BaCsFe4As4 has no bandgap: it is a metal.

For FeAsSe, Eg = 0.6 eV.

FePd3 is a metallic conductor, and has no bandgap.

Consider Ba3FeS4Cl, which has a bandgap of around 1.65 eV.

Another example is TlFeTe2, with a bandgap of around 0.42 eV.

The valence and conduction bands of FeZnMo3O8 are separated by about 1.2 eV.

Take the bandgap of Lu0.5Sc0.5FeO3 to be approximately 1.75 eV.

PrFe4As12 has no bandgap: it is a metal.

Ferric niobate (FeNbO4) exhibits a bandgap of 2.05 eV.

YbFe2Al10 is metallic, so its bandgap is 0 eV.